Reported measurements

Experiment gives CuH6C6N5 (Pmmn, 100 K) a unit cell of a = 7.52 Å, b = 10.53 Å, c = 5.54 Å, 12.2 Å³ per atom.
Experiment gives Cs2Mo5O16 (C2/c) a unit cell of 15.6 Å³ per atom.